The accepted value for the band gap of Cu1.97Zn0.98Ge0.09Si0.93Se4 is 2.04 eV.

For ZnBi12O20, $E_g$ = 2.69 eV.

The band gap of CsZnErSe3 (2.63 eV) is narrower than that of Sr2ZnCu2(SO)2 (2.7 eV).

Cu2.09Zn1.06Ge0.95Se4's band gap is around 1.31 eV.

The valence and conduction bands of ZnGa2GeN4 are separated by 3.02 eV.